Experimental results

composition & method & value [parts per thousand] \\
\hline
HfFe2 (Fd-3m): Spontaneous volume magnetostriction of HfFe2, (V_ferromagnetic - V_paramagnetic)/V_paramagnetic; positive means that ferromagnetic order expands the crystal & experiment & 8 \\